| Crystal | Bandgap (eV) |
|---|---|
| La(CoB)2 | 0 |
| U2Co3Si5 | 0 |
| CoTe2 | 0 |
| CoLa3 | 0 |
| CoGa2O4 | 3.55 |
| Co2GeO4 | 3.16 |
| CoAs2 | 0.35 |
| CeCo9Si4 | 0 |
| CoSb2 | 0.17 |
| UCoSn | 0 |